GaAs is known to have a forbidden gap of 1.42 eV. Another example is HgGaInS4, with a forbidden gap of 2.41 eV. Li3GaN2 is a wide-gap material with a forbidden gap of 4.15 eV. GaSe is known to have a forbidden gap of 2.05 eV. GaS0.37Se0.63 (E_g = 2.24 eV) is a semiconductor. Li0.95Zn0.05Ge1.95Ga0.05N3 possesses a forbidden gap of about 3.81 eV.